Measured properties

formula, source, unit cell
K4Br2O (I4/mmm), measured, "a = 5.145 Å, c = 16.527 Å, 31.25 Å³ per atom"
K2H2C3S2O7F6 (P21/c), measured, 12.89 Å³ per atom
CoPS3 (C2/m), measured, c = 6.658 Å
"C4H3S (P21/c, 100 K)", measured, 11.00 Å³ per atom
KLaTe2 (R-3m), measured, "a = 4.66 Å, c = 24.41 Å"
Sn3BF9 (P21/c), measured, 16.17 Å³ per atom
CrAg2O4 (Pnma), measured, "a = 10.063 Å, b = 7.029 Å, c = 5.54 Å, 13.99 Å³ per atom"
Lu2Pd2Pb (P4/mbm), measured, "a = 7.693 Å, c = 3.56 Å, 21.07 Å³ per atom"